{"formula": "Mn3Ge (P63/mmc): Approximate Ge fraction x in hexagonal D019 Mn3+δGa1-xGex at which the low-temperature orthorhombic distortion (which comes with a steep rise in the weak ferromagnetic moment) vanishes. The distortion appears only once more than about 40% of the Ge in Mn3Ge is replaced by Ga; with less Ga the crystal stays hexagonal", "source": "measured", "value [Ge fraction x in Mn3+δGa1-xGex]": 0.6}